| Compound | Band gap (eV) |
|---|---|
| ZnAl2Se4 | 3.5 |
| GeS0.39Se0.61 | 1.33 |
| Zn0.11Cd0.89Se | 1.82 |
| GeS0.63Se0.37 | 1.42 |
| Ag8SnSe6 | 0.82 |
| (TaSe4)2I | 0.26 |
| C4H19Cs19Hg7N4Se19 | 2.1 |
| Cu3YSe3 | 0.88 |
| CuSeO3 | 3.9 |
| Na6ZnSe4 | 3.0 |